The accepted value for the band gap of BaSr₂Sc₂Cu₂S₂O₅ is 3.21 eV.

SrNiSn₃ is a metal (E_g = 0 eV).